Measured properties

[experimental] AgCl (Fm-3m, 295 K): Red shift (decrease in energy) of the indirect absorption edge of rock-salt AgCl on going from ambient pressure to 50 kbar quasihydrostatic pressure at 295 K; positive means the edge moves to lower energy: value = 350 cm-1
[experimental] CdCu2GeSe4 (I-42m, powder, 295 K): Frequency of the lower of two extra Raman peaks that appear in tetragonal Cu2CdGeSe4 when a nominal 5% of the Se is replaced by S: value = 223 cm-1
[experimental] GaP (F-43m, 300 K): Frequency of the lowest of three GaP-like zone-centre TO modes seen in Ga1-xAlxP alloys (samples with x = 0.15 to 0.80); approximate, and only weakly dependent on x: value = 355 cm-1
[experimental] BaF2 (Fm-3m, 300 K): Frequency of the higher of the two Raman modes of hexagonal P63/mmc (Ni2In-type) BaF2 at 15.5 GPa and 300 K (fluorite BaF2 has one Raman mode, at 240.9 cm-1 at ambient pressure): value = 379.6 cm-1
[experimental] GaN (P63mc, film, wurtzite, 300 K): phonon deformation potential b of A1(TO), per unit strain: value = -1182 cm-1
[experimental] AlAs (F-43m, film): Frequency of the localized vibrational mode of a carbon acceptor on the As site in heavily carbon-doped AlAs, from infrared absorption (Fano profile): value = 630 cm-1
[experimental] CaIrO3 (Cmcm, polycrystal): Frequency of the highest of the five main Raman modes with 50% of the Ir replaced by Rh, down from 712 cm-1 in undoped CaIrO3: value = 648 cm-1
[experimental] Ga2O3 (R-3c, film): Frequency of the second-highest Eu infrared TO phonon of corundum Ga2O3 with 36% of Ga replaced by Al; up from 474.3 cm-1 with no Al: value = 506.9 cm-1
[experimental] ZrO2 (P42/nmc, nanostructure): Frequency of the highest of the six Raman modes in tetragonal HfxZr1-xO2 nanocrystals with 35 to 45% of the Zr replaced by Hf (an absolute frequency, not a shift; one value is quoted for both the x = 0.35 and x = 0.45 samples): value = 654 cm-1
[experimental] La4Ti3O12 (R-3, powder, 20 K): Energy of the O2- to Mn4+ charge-transfer band peak (an electron lifted from the oxygen valence band to Mn), tentatively assigned to Mn on the strongly distorted, non-centrosymmetric Ti(2) site of La4Ti3O12, with 0.067% of Ti replaced by Mn, at 20 K: value = 26734 cm-1
[experimental] CaF2 (Fm-3m): Magnitude of the cubic crystal-field parameter Dq (one tenth of the e to t2 splitting of the 3d levels) of eight-coordinated Co2+ on a Ca site in CaF2, from its absorption spectrum: value = 340 cm-1
[experimental] CaO (Fm-3m, powder): Photon energy of the A-band emission (6s6p triplet to 6s2 1S0 ground state) of Bi3+ dopant ions in CaO: value = 25445 cm-1